The band gap of MoRe is 0 eV, as it is metallic.

The band gap in ReSi1.75 amounts to around 0.15 eV.

The band gap of rhenium disilicide is approximately 0.13 eV.

C2ReW is a metallic conductor, and has no band gap.

Rhenium monosilicide (ReSi) is a metal ($E_g$ = 0 eV).

What is the band gap of Re3B? It has none, as it is a metal.

Re2Sc has a band gap of 0 eV. It is a metal.

RbPbPSe4 exhibits a band gap of 2.07 eV.

$E_g$(rubidium antimonide (Rb3Sb)) = 1.0 eV.

RbCuZrS3 has a band gap of around 1.44 eV.